CeB6 (Pm-3m, 300 K) | measured | unit cell a = 4.14 Å
C3H3Br (P-1, 150 K) | measured | unit cell 13.0 Å³ per atom